Values from experiment

P (Cmce, film, 3 layers): Shift of the Ag1 Raman mode of 3-layer black phosphorus per 1% of in-plane biaxial strain, tensile positive (the mode softens under tension); strains within about ±0.3% by measurement -> value -5.17 cm-1/%
C (P63/mmc, monolayer, graphene monolayer): 2D peak shift per uniaxial strain (not pressure), 514 nm excitation, substrate Poisson ratio 0.33 by measurement -> value -64 cm-1/%